Gap
- K2BaP2S6: 4.1 eV
- NaSn0.5Mn0.5S2: 0.7 eV
- Ag3SbS3: 1.8 eV
- Tl3AsS4: 1.8 eV
- Nd2SO2: 4.28 eV
- Sr3Sc2Cu2S2O5: 3.14 eV
- ZnPS3: 3.4 eV
- BaPrCuS3: 2.1 eV
- Na6Pb3(PS4)4: 2.7 eV
- Cu0.665Ga0.635Ge0.36S2: 2.28 eV